{"formula": "Cu1.60Zn1.25Sn0.98Se4 (I-4, film, photoluminescence excitation, 4.2 K)", "source": "measured", "band gap [eV]": 1.03}
{"formula": "BaZrO3 (Pm-3m, cubic perovskite, UV-visible transmittance)", "source": "measured", "band gap [eV]": 4.74}
{"formula": "MoSSe (P3m1, film, 1 layer, scanning tunnelling spectroscopy, 13 K)", "source": "measured", "band gap [eV]": 1.96}
{"formula": "GaCuS2 (I-42d, with an exciton binding energy of 29 meV added, extrapolated to 0 K, by photoluminescence, on a single crystal)", "source": "measured", "band gap [eV]": 2.53}
{"formula": "PdPS (Pbcn)", "source": "measured", "band gap [eV]": 1.45}
{"formula": "Mg2Si (Fm-3m, optical indirect gap)", "source": "measured", "band gap [eV]": 0.78}
{"formula": "AgCl (Fm-3m)", "source": "measured", "band gap [eV]": 3.0}
{"formula": "GaSb (F-43m, film, room-temperature ellipsometry)", "source": "measured", "band gap [eV]": 0.68}
{"formula": "CdS (P63mc, film, optical band gap)", "source": "measured", "band gap [eV]": 2.48}
{"formula": "PbI2 (P63mc, nanostructure, 6 nm, band-edge exciton photoluminescence peak wavelength, 4 K)", "source": "measured", "band gap [eV]": 2.54}